The bandgap is 2.32 eV for lead(II) iodide (PbI2) and 3.8 eV for PbTa4O11.